Values from experiment

[experimental] MnGaCo2 (Fm-3m, film, 20 nm, 300 K): Strain-induced uniaxial magnetic anisotropy constant along the film normal [001] under biaxial (not uniaxial) tensile strain in the (001) plane, with a = 5.804 A and c = 5.740 A (unstrained 5.77 A), shape anisotropy excluded; negative favours in-plane magnetisation. 20 nm film at 300 K: value = -67 kJ/m3